Table 7. Band gap of some solids
Material	E_g (eV)
lithium tungsten oxide (Li₂WO₄)	4.1
GdBi₂ClO₄	2.34
praseodymium vanadate	3.06
lanthanum tantalum oxynitride (LaTaON₂)	2.0
sodium molybdate	4.57
ScV0.5P0.5O4	3.46
copper niobate (CuNb₂O₆)	1.9
OV₃Zr₃	0
baria	4.0
GGG (Gd₃Ga₅O₁₂)	5.7